For Li₂IrO₃, the band gap is about 0.34 eV. Li₃VO₄ exhibits a band gap of 3.87 eV. Consider Li₃N, which has a band gap of about 2.2 eV. The conduction band of Li₂ZnSnS₄ lies approximately 2.87 eV above its valence band. With a band gap of 2.43 eV, LiMgP is a semiconductor. Li₂TiTeO₆ is a wide-gap material with a band gap of around 3.67 eV.